Hf₂InC
Band gap: 0 eV

HfS0.8Se1.2
Band gap: 1.54 eV

GaHf₂
Band gap: 0 eV

Hf₃Ge
Band gap: 0 eV

Hf₂Rh
Band gap: 0 eV

Li₂HfTeO₆
Band gap: 3.98 eV